| Material | Eg (eV) |
|---|---|
| La₅Si₃ | 0 |
| lithium aluminum nitride | 4.4 |
| Li₂EuGeS₄ | 2.54 |
| lithium metatantalate (LiTaO₃) | 4.7 |
| trilithium nitride | 2.2 |
| Li₂ZnGeSe₄ | 2.5 |
| LiNb0.75Ta0.25O3 | 4.1 |
| Li0.031Ni0.969O | 3.84 |
| LiCdP | 1.3 |
| lithium zinc arsenide | 1.51 |